- H9C5NO3 (P21/c, 150 K): unit cell (experimental) 9.2 Å³ per atom